Gap
- Co₂O₃: 1.8 eV
- MgCu₂O₃: 1.0 eV